TlSn₂I₅
Band gap: 2.14 eV

Pb2.8SBr1.8I1.9
Band gap: 2.29 eV

dipotassium hexaiodoplatinate
Band gap: 1.36 eV

LiIn(IO₃)₄
Band gap: 4.27 eV

Rb₂Au₂I₆
Band gap: 1.11 eV

SnSe0.67S0.3I0.03
Band gap: 0.97 eV

rubidium iodide (RbI)
Band gap: 6.1 eV

Cs₄PbI₆
Band gap: 3.38 eV

bismuth(I) iodide
Band gap: 0.14 eV

calcium iodide
Band gap: 6.0 eV